Rb2SnBr5.5I0.5
Band gap: 2.29 eV

Al0.08In1.92Se3
Band gap: 1.8 eV

InAs0.4Sb0.6
Band gap: 0.1 eV

indium nitride
Band gap: 0.7 eV